formula	shear modulus (lab-measured) [GPa]
CaMg2 (P63/mmc)	21
C (Fd-3m, 295 K)	536